Pb0.8Sn0.2S
Band-gap energy: 1.22 eV

Pb₂Ge(SeO₃)₄
Band-gap energy: 4.1 eV